Experimental results

Ca (Fm-3m) | experimental | transverse speed of sound 2.5 km/s
AgInTe2 (I-42d, ceramic, diamond-like) | experimental | transverse speed of sound 1.5 km/s
Cu (Fm-3m, fcc) | experimental | transverse speed of sound 2.3 km/s
CaSO4 (Cmcm, 295 K) | experimental | transverse speed of sound 3.1 km/s